compound	unit cell (experimental)
C16H17 (P-1, 293 K)	8.86 Å³ per atom